lithium iron(III) diphosphate
Band-gap energy: 2.58 eV

cerium orthoniobate (CeNbO4)
Band-gap energy: 3.25 eV

Nb3O7F
Band-gap energy: 3.39 eV

PbVO3Cl
Band-gap energy: 2.25 eV